Some typical values of the forbidden gap are 1.92 eV for SnS1.74Se0.26, 3.63 eV for Ba3S(GeOS3), 3.8 eV for BaS and 2.38 eV for Ba2SnS5.